Consider Rb2Sn2S8, which has an energy gap of 2.16 eV. RbEr2AsS7 has a 2.42 eV energy gap.